In the laboratory, ZrP2 (Pnma, distorted PbCl2 type, orthorhombic, Pnma setting) shows a unit cell of a = 6.493 Å, b = 3.512 Å, c = 8.743 Å.